UIrSi3 is a metal (E_g = 0 eV).

For iridium trisilicide (IrSi3), the band gap is zero.

Mn15Si26 exhibits a band gap of 0.7 eV.

Ir3Si5 (E_g = 1.2 eV) is a semiconductor.

It takes 1.47 eV to lift an electron across the band gap of Cu2ZnSiTe4.

Ir3Si5Y2 is a metallic conductor, and has no band gap.

LaRhSi has no band gap: it is a metal.

GdRh2Si2 is a metal (E_g = 0 eV).

CeCoSi has no band gap: it is a metal.

For Li2CdSiS4, the band gap is 3.76 eV.